Reported measurements

- CaF2 (Fm-3m): Formation energy of an anion Frenkel pair (a separated F vacancy plus F interstitial, both charged), per mole of pairs; positive is an energy cost. From the intrinsic conductivity at 645-830 °C, taking F vacancies as the carriers: value (measured) 60 kcal/mol